FeCr2O4 ($E_g$ = 2.5 eV) is a semiconductor.

BaAl2B2O7 possesses a band gap of 6.19 eV.

HfO2 has a wider band gap (5.8 eV) than K4Nb6O17 (3.3 eV).

GaInO3 exhibits a band gap of approximately 3.3 eV.

Take the band gap of V5O9 to be about 0.2 eV.

Ba2In2O5 is a semiconductor with a band gap of about 2.94 eV.

How wide is the band gap in BiOBr0.375I0.625? It's 1.76 eV.

Pb2VO2(SeO3)2Cl is characterized by a band gap of 2.41 eV.

PrScO3's band gap is 4.74 eV.